| Crystal | $E_g$ (eV) |
|---|---|
| CdIn2Se2S2 | 1.95 |
| Zn0.92Cd0.08Se | 2.61 |
| CdSe0.4Te0.6 | 1.4 |
| Cs4Cd(BiCl6)2 | 3.2 |
| CdO | 0.84 |
| Cd3P2 | 0.55 |
| Al2CdSe4 | 2.95 |
| CeCd3P3 | 0.75 |
| Ce3Al | 0 |
| CeRhGe3 | 0 |